With an energy gap of 3.67 eV, ZnS is a wide-gap material. The valence and conduction bands of GeS are separated by 1.65 eV. CoNb₃S₆ has an energy gap of 0 eV. It is a metal. Take the energy gap of ScCuS₂ to be approximately 2.05 eV. Another example is ZnTm₂S₄, with an energy gap of 3.6 eV. Pb₃P₂S₈ is a semiconductor with an energy gap of 2.4 eV. What is the energy gap of SnS1.7Se0.3? It is 1.87 eV. HfS0.8Se1.2 ($E_g$ = 1.54 eV) is a semiconductor. NbS₂Cl₂'s energy gap is 1.89 eV. $E_g$(Tl₃VS₄) = 1.8 eV.